The band gap is 1.8 eV for K₂Ag₂SnSe₄ and 1.7 eV for Cu2ZnSn0.5Si0.5S4.